The conduction band of Li2ZnSnS4 lies around 2.87 eV above its valence band.

The band gap of Cd0.908Zn0.092Te is about 1.56 eV.

The band gap of Zn3Ga2Te6 is around 1.53 eV.

ZnAs2 is a semiconductor whose band gap is 0.92 eV.